Band-gap energy
- Pb3.0SBr2.6I1.5: 2.33 eV
- Pb0.97Ge0.03Se: 0.25 eV
- Sb2PbO6: 3.54 eV
- LuPd2Sn: 0 eV